For trimagnesium diphosphide (Mg3P2), the band gap is 1.6 eV. The conduction band of Na4MgSi2Se6 lies around 2.85 eV above its valence band. Na2MgPb has a band gap of 0 eV. It is a metal. Magnesium diboride (MgB2) is a metal ($E_g$ = 0 eV). Hg3Mg5 has a band gap of 0 eV. It is a metal. Mg2In has no band gap: it is a metal.